Table 8. Band-gap energy of some solids
Material	$E_g$ (eV)
potassium chlorate(V) (KClO₃)	8.0
dicerium trioxide (Ce₂O₃)	2.4
Sr₂CeIrO₆	0.3
Li₂La₂Ti₃O₁₀	3.64
cesium iodate	4.2
La₄Ti₃O₁₂	3.9
Ba₃Fe₂O₅Cu₂S₂	1.03
KSrCO₃F	6.36
Cs₂Nb₄O₁₁	3.7
Ca0.98Mg0.02TiO3	3.44